TiSnO3 (E_g = 1.82 eV) is a semiconductor.

Another example is Li2Nd2Ti3O10, with a gap of 3.65 eV.

What is the gap of titanium aluminide (TiAl)? It has none, as it is a metal.

Pb2TiOF(SeO3)2Cl is a wide-gap material whose gap is about 3.34 eV.

Ti0.77Ge0.23O2 is characterized by a gap of approximately 3.03 eV.

With a gap of 3.5 eV, disodium hexatitanate is a wide-gap material.

KTiNbO5 (E_g = 3.6 eV) is a wide-gap material.

The accepted value for the gap of Rb1.54Cu0.77Ti7.23O16 is about 2.35 eV.

The gap of titanium(III) oxybromide is 1.65 eV.

The valence and conduction bands of tetratitanium heptoxide (Ti4O7) are separated by 0.25 eV.